Another example is Ba1.8H2.6I, with an energy gap of about 3.1 eV.

Another example is InOOH, with an energy gap of 3.7 eV.

For RbH, E_g = 4.91 eV.

The energy gap in U3F12(H2O) amounts to about 3.8 eV.